Measured properties

When Se (P3121, film) is measured, the work function is 4.76 eV.